The band gap of Pt₃Te₄ is 0 eV, as it is metallic. With a band gap of about 1.1 eV, EuGa₂Te₄ is a semiconductor.